Laboratory data

According to lab measurements, YNi2Si2 (I4/mmm, powder) has a unit cell of a = 3.96 Å, c = 9.57 Å. In the laboratory, Y2GaSbO7 (Fd-3m, 295 K) shows a unit cell of a = 10.18 Å. In the laboratory, SrP2Pt6 (Pa-3, 296 K) shows a unit cell of a = 8.47 Å, 16.9 Å³ per atom. According to lab measurements, Rb2CaH4 (I4/mmm, powder, 293 K) has a unit cell of a = 4.5 Å, c = 14.83 Å. In the laboratory, TlMnF3 (Pm-3m, powder, 293 K) shows a unit cell of a = 4.25 Å. According to lab measurements, V2O5 (C2/c, powder) has a unit cell of a = 11.97 Å, b = 4.7 Å, c = 5.33 Å. In the laboratory, NaWO3 (Im-3, powder) shows a unit cell of a = 7.73 Å. In the laboratory, V4Ag2O11 (C2/m) shows a unit cell of a = 15.48 Å, b = 3.58 Å, c = 9.54 Å.